Measured properties

composition	value (experimental) [degrees of 2-theta (Cu K-alpha)]
TiB2 (P6/mmm, film): Shift of the TiB2 X-ray diffraction peaks to higher angle (positive = smaller lattice spacings) when W replaces 42% of the Ti in a sputtered film, relative to a W-free film; the boron-to-metal ratio also falls from 2.8 to 1.8, and no correction for film stress is reported	0.27